## Pu31Pt20 (I4/mcm)
Measured results
unit cell: a = 11.302 Å, c = 37.388 Å, 23.41 Å³ per atom

## Nd0.4Gd0.6AlO3 (Pnma, 295 K)
Measured results
unit cell: c = 5.284 Å

## SmCr0.906Ge3 (P63/mmc, 295 K)
Measured results
unit cell: a = 6.09 Å, c = 5.667 Å

## Na4SiO4 (P-1)
Measured results
unit cell: a = 5.576 Å

## TbZnPb (P63/mmc, powder)
Measured results
unit cell: a = 4.533 Å, c = 15.926 Å

## BaAg5 (P6/mmm)
Measured results
unit cell: a = 5.803 Å, c = 4.612 Å, 22.42 Å³ per atom

## LaBaCoNbO6 (Fm-3m)
Measured results
unit cell: a = 8.068 Å

## C3H5O2N2 (P-1, 293 K)
Measured results
unit cell: 9.37 Å³ per atom

## Cs4Mn(BiCl6)2 (R-3m, powder, 298 K)
Measured results
unit cell: a = 7.57 Å, c = 37.11 Å

## Cu3SbS4 (I-42m, powder)
Measured results
unit cell: a = 5.38 Å

## NaO (P-62m)
Measured results
unit cell: a = 6.22 Å, c = 4.47 Å, 12.48 Å³ per atom

## NpPd3 (Pm-3m)
Measured results
unit cell: a = 4.069 Å, 16.84 Å³ per atom